For UPt₂Si₂, the gap is zero. Mg₂SiO₄ is an insulator with a gap of 8.7 eV. The gap of GdRh₂Si₂ is 0 eV, as it is metallic. W₅SiB₂ has a gap of 0 eV. It is a metal.